Al0.28In1.72Se3 is a semiconductor. Its energy gap is around 2.0 eV. For Ba₂YInTe₅, $E_g$ = 1.36 eV.